Forbidden gap
- La2Sn2O7: 4.5 eV
- La7Pd3: 0 eV